Another example is CdCl2, with a band gap of about 6.4 eV. Rb2Cd(SeO3)2 is known to have a band gap of 4.75 eV. The accepted value for the band gap of CdCr2S4 is about 1.6 eV. Take the band gap of CaS to be 4.4 eV. Ca2Si's band gap is 0.9 eV. CaTaO2N is characterized by a band gap of 2.4 eV. $E_g$(Ca2Sn) = 0.9 eV. CaHg3 has no band gap: it is a metal. For Ca2FeOsO6, the band gap is approximately 1.2 eV. With a band gap of approximately 0.87 eV, Ca3SiO is a semiconductor.